Take the gap of K2Ce(PO4)2 to be around 2.46 eV. KCeSiS4 possesses a gap of 2.68 eV.